Values from experiment

| formula | value [%], measured |
|---|---|
| CsPb2Cl5 (I4/mcm): Relative decrease in the thickness along c of the Cs layer (the space between Pb-Cl layers) from atmospheric pressure to a hydrostatic pressure of about 4.2 GPa; positive means thinner | 18.5 |